| Material | Forbidden gap (eV) |
|---|---|
| SrAlGe | 0 |
| SrZnGeS4 | 3.63 |